Cs2MnP2Se6
Bandgap: 2.19 eV

barium manganese arsenide
Bandgap: 0.86 eV

Cd0.95Mn0.05Te
Bandgap: 1.66 eV

Mn0.47Zn0.53SiN2
Bandgap: 3.8 eV

manganese monoselenide (MnSe)
Bandgap: 2.5 eV

Ni2MnGa
Bandgap: 0 eV